Laboratory data

## AlAs (F-43m, film)
Experimental results
elastic constant C44: 56.6 GPa